The conduction band of Tl2Hg3Te4 lies about 0.9 eV above its valence band. With a band gap of 0.95 eV, Cs2AgTlBr6 is a semiconductor. ScTlS2 has a 1.51 eV band gap. TlPb2Br0.5I4.5 (Eg = 2.39 eV) is a semiconductor. TlDyP2Se6 is a semiconductor. Its band gap is 2.03 eV. The band gap in Tl2GeS3 amounts to around 2.3 eV.